The bandgap of UPd2In is 0 eV, as it is metallic.

$E_g$(U3Ni3Sb4) = 0.27 eV.

The bandgap of AlPtU is 0 eV, as it is metallic.

URu2Si2 is a metal, with no bandgap.